LiInS2 (E_g = 3.57 eV) is a wide-gap material.

LiCu3TiS4 is known to have a band gap of approximately 2.23 eV.

CsLi0.2W1.8O6 is known to have a band gap of approximately 3.5 eV.

The band gap of LiGa2Rh is 0 eV, as it is metallic.